Band gap
- Cs2Ga2S5: 2.91 eV
- CdDy2S4: 2.5 eV
- CdSnSCl2: 2.87 eV
- BaBiBS4: 2.34 eV